Researchers measured TiN1.11O0.10 (Fm-3m, film) and found that its unit cell is a = 4.241 Å.